Pr₂TeO₆ is a wide-gap material. Its gap is 3.7 eV.

How wide is the gap in CCOC (Ca₂CuO₂Cl₂)? It's 2.04 eV.

For gadolinium manganite (GdMnO₃), the gap is approximately 1.2 eV.

K₃Li₂Nb₅O₁₅ has a wider gap (3.2 eV) than molybdic oxide (MoO₃) (3.0 eV).

Another example is La₂NiO₄, with a gap of 4.0 eV.